| Crystal | Band gap (eV) |
|---|---|
| copper monoiodide (CuI) | 3.0 |
| Cu6PS5Cl | 2.22 |
| La5Cu6.33O4S7 | 2.0 |
| Cu2MnAl | 0 |
| EuErCuSe3 | 1.79 |
| Cu6Sn5 | 0 |
| Cu0.75Ag0.2InTe2 | 0.93 |
| ZnCu1.6Ag0.4SnSe4 | 0.95 |
| YCuTe2 | 0.6 |
| NbCu3Se4 | 2.14 |